Reported measurements

Experiments find that Mg3Au (P63cm) has a unit cell of a = 8.072 Å, c = 8.488 Å.
Experiments find that Dy5Pd2In4 (Pbam, powder, 295 K) has a unit cell of a = 18.096 Å, b = 7.984 Å, c = 3.627 Å.